The forbidden gap is 0 eV for CePtIn, 0 eV for cerium monosulfide (CeS), 0 eV for CeAuAl₃, 0 eV for CeRhSn₂, 0 eV for CeIrSn, 2.56 eV for Ce₆Si₄S₁₇, 0 eV for CeRu₂Si₂, 0 eV for CeORuP, 3.05 eV for CeClO and 6.46 eV for Cs2NaLu0.995Ce0.005Br6.